When HfIrSi (Pnma, ceramic, orthorhombic Co2Si-type, calorimetric) is measured, the Debye temperature is 323 K.